Laboratory data

[experimental] YIO (P4/nmm): unit cell = a = 3.92 Å
[experimental] Y1.5La0.5Ni7 (R-3m, 3-layer polytype): unit cell = a = 4.988 Å, c = 36.399 Å
[experimental] SmGaSb2 (C2221, 295 K): unit cell = a = 4.309 Å, b = 22.093 Å, c = 4.332 Å, 25.77 Å³ per atom
[experimental] U0.95Th0.05O2 (Fm-3m, fluorite): unit cell = a = 5.474 Å
[experimental] K2ZrSi3O9 (P63/m): unit cell = a = 6.918 Å, c = 10.151 Å, 14.02 Å³ per atom
[experimental] Mn(ReO4)2 (P-3m1, 295 K): unit cell = a = 5.866 Å
[experimental] Ce5C2Cl9 (P-1): unit cell = 23.93 Å³ per atom
[experimental] C10H10Br2N2 (P-1, 293 K): unit cell = a = 4.897 Å, b = 7.654 Å, c = 7.971 Å